Laboratory data

By experiment, one obtains for RbCl (Fm-3m) a transverse speed of sound of 1.7 km/s.